Gap
- RbCuZrS3: 1.44 eV
- RbVO3: 3.1 eV
- RbSn2Br5: 3.08 eV
- Rb2ZrCl4Br2: 3.78 eV
- Rb2TeBr6: 2.19 eV
- RbHg: 0 eV
- Rb3Cu8Se6: 0 eV
- Rb3Na(MoO4)2: 4.84 eV
- Rb2SnCl6: 4.42 eV
- RbHgSbSe3: 1.75 eV